| Compound | Bandgap (eV) |
|---|---|
| HgEuSnS4 | 2.14 |
| EuNbO4 | 4.73 |